Another example is Ce3Sb4Au3, with a gap of 0.07 eV. What is the gap of IrSb2? It is approximately 0.98 eV. It takes 1.6 eV to lift an electron across the gap of Ag5SbS4. The gap in Sb2Se3 amounts to around 1.2 eV. Mg3Sb1.4Bi0.6 is known to have a gap of approximately 0.27 eV. The valence and conduction bands of TiIrSb are separated by around 2.4 eV.